| Material | Band gap (eV) |
|---|---|
| barium zirconium sulfide (BaZrS3) | 1.81 |
| K2Na2Sn3S8 | 2.38 |